Another example is Cu3YS3, with a gap of approximately 1.78 eV. Y3Os4Ge13 has a gap of 0 eV. It is a metal. YFeO3 possesses a gap of 2.6 eV. The gap of Bi2YO4Cl is 2.5 eV. Y3Si5N9O is characterized by a gap of around 4.0 eV. CsHgYSe3 is characterized by a gap of 2.54 eV.